RbCa2Nb3O10 (P4/mmm, 298 K) by measurement -> unit cell a = 3.86 Å, c = 14.91 Å, 13.9 Å³ per atom
Sm2Ir2O7 (Fd-3m, powder, cubic pyrochlore) by measurement -> unit cell a = 10.32 Å
C8H11BrN (P-1, 298 K) by measurement -> unit cell 10.0 Å³ per atom
CaPH5O6 (Cc, 40 K) by measurement -> unit cell 9.3 Å³ per atom
K2Cr2O7 (C2/c) by measurement -> unit cell a = 13.06 Å, b = 7.37 Å, c = 7.43 Å
Ce3Si2S8Cl (C2/c) by measurement -> unit cell 23.4 Å³ per atom
C14H14Cl2N2OZn (P-1, 293 K) by measurement -> unit cell a = 7.98 Å, b = 16.46 Å, c = 19.51 Å
CuNb3O8 (P21/c, powder) by measurement -> unit cell c = 15.37 Å